Cu2Sn3S7 ($E_g$ = 0.93 eV) is a semiconductor. Li2MgSnSe4 has a 2.62 eV bandgap. Li2SnS3 is known to have a bandgap of 2.38 eV. TiSnO3's bandgap is 1.82 eV. Li2MnSn3S8 is characterized by a bandgap of about 1.28 eV. Consider Cs2SnCl5.77Br0.23, which has a bandgap of 4.63 eV.